Ca₃GeO is a semiconductor whose band gap is 0.8 eV.

Ca₆SiGeO₂ has a band gap of 0.84 eV.